Laboratory data

In the laboratory, BCl (P42/nmc) shows a unit cell of a = 8.09 Å, c = 5.45 Å, 22.29 Å³ per atom. According to lab measurements, Cu3NPd0.175 (Pm-3m, film) has a unit cell of a = 3.85 Å.